Another example is EuTe, with a bandgap of approximately 2.0 eV. BeTe is a semiconductor with a bandgap of 2.8 eV. The bandgap of Cu0.2Ag0.8InTe2 is 0.93 eV. Consider SnSe0.8Te0.2, which has a bandgap of 0.6 eV.